E_g(Sr₃BiN) = 0.89 eV.

PbBi₂Te₄ (E_g = 0.2 eV) is a narrow-gap material.

The band gap of BaZnBi₂ is 0 eV, as it is metallic.

The conduction band of Ba₂LaBiO₆ lies about 1.6 eV above its valence band.